Some typical values of the band gap are 2.0 eV for CaNbO₂N, 3.6 eV for Sr₂CaWO₆, 7.0 eV for CaO, 0 eV for Pb₃Ca, 0 eV for CaHg₃ and 10.5 eV for CaCl₂.